Ag5SbS4 is characterized by a band gap of 1.6 eV. RuSb has a band gap of 0 eV. It is a metal. For Co(SbO3)2, the band gap is 1.82 eV. How wide is the band gap in SbI3(S8)3? It's 2.52 eV.